Ba2WO3F4 (Cc) | measured | unit cell 15.59 Å³ per atom